The energy gap is 0 eV for Sc3FeC4, 0 eV for LaFe2As2, 0.06 eV for iron monosilicide, 2.8 eV for yttrium iron garnet (Y3Fe5O12), 0.68 eV for TlFeSe2, 0 eV for iron monostannide (FeSn), 0.22 eV for Hf3Fe(CuS4)2, 0 eV for UFe2Si2, 2.7 eV for GaFeO3 and 0 eV for iron germanide.